Measured properties

Q: What Vickers hardness has been measured for Ta (Im-3m)?
A: 0.932 GPa.

Task: give the experimental result for PIr2 (Fm-3m, polycrystal, load 9.8 N).
Answer: Vickers hardness 11.8 GPa